TaSSe has a band gap of 0 eV. It is a metal.

GeTa3 is metallic, so its band gap is 0 eV.

Li3TaO4 has a band gap of about 4.65 eV.

RuSiTa has no band gap: it is a metal.

What is the band gap of CoTa3S6? It has none, as it is a metal.

It takes 0.26 eV to lift an electron across the band gap of (TaSe4)2I.